Reported measurements

FeBO3 (R-3c, at room temperature, by neutron diffraction) | experimental | direction of the moments in the basal plane
DyNi2Si2 (I4/mmm, of the Dy moments, by magnetisation measurements, on a single crystal, for Dy) | experimental | direction of the moments along c
CeC2 (I4/mmm, by neutron diffraction) | experimental | direction of the moments along c
FeNbO4 (P2/c, by neutron diffraction, on a powder) | experimental | direction of the moments in the plane of the 4.6 Å and 5.0 Å axes, at 75 ± 15° to the 4.6 Å axis
CuFeS2 (I-42d, of the Fe moments, at room temperature, by neutron diffraction, on a powder, for Fe) | experimental | direction of the moments along c
Mn2Mo3O8 (P63mc, of the Mn moments, on a single crystal, for Mn) | experimental | direction of the moments along c
Ca(CoAs)2 (I4/mmm, on a single crystal) | experimental | direction of the moments along c
BaMn2As2 (I4/mmm, at 10 K, by neutron diffraction, on a powder) | experimental | direction of the moments along c